Band gap
- V3Pb: 0 eV
- V3Re: 0 eV
- Sr2V2Se3O13: 2.96 eV
- LiVO3: 3.1 eV
- CeVO4: 1.8 eV
- YbVO4: 3.79 eV